As measured, Mo (Im-3m, with the zero-point energy taken out) is found to have a cohesive energy of 6.84 eV per atom.